CeNbO4 is a wide-gap material with a band gap of about 3.25 eV.

What is the band gap of Ce4Sb3? It has none, as it is a metal.

Ce3Sn7 has a band gap of 0 eV. It is a metal.

The band gap of CeErS3 is approximately 1.3 eV.

CePd2Al has no band gap: it is a metal.

CeNiGe2 is a metal, with no band gap.